Ca₂Cu₆P₅ is metallic, so its band gap is 0 eV.

MgGeP₂ has a band gap of 2.0 eV.

The band gap of WP₂ is 0 eV, as it is metallic.

Another example is Cs₂SnP₂Se₆, with a band gap of 2.06 eV.

The conduction band of ZnPS₃ lies 3.4 eV above its valence band.

The band gap in P (black) amounts to around 0.3 eV.

UPS is metallic, so its band gap is 0 eV.

For ZnSnP₂ (chalcopyrite), the band gap is 1.66 eV.

For Cu₃PS₃Se, the band gap is 2.06 eV.

E_g(As0.19P0.81) = 0.2 eV.